Table 6. Forbidden gap of some solids
Material	E_g (eV)
InSb2S4Cl	1.8
PdSb2	0
SbTeI	1.28
TaFeSb	0.53
K3Sb (α)	1.1
SbSI	1.84
CrSb	0
CoSb3	0.23
GaAs0.5Sb0.5	0.81
Mg3Sb1.4Bi0.6	0.27